| Crystal | E_g (eV) |
|---|---|
| PdS₂ | 0.7 |
| Cu0.8Ag0.2In5S8 | 1.34 |
| Pb₂As₂S₅ | 1.64 |
| CuS₂ | 0 |
| Ga₂S₃ | 2.84 |
| SnS1.4Se0.6 | 1.65 |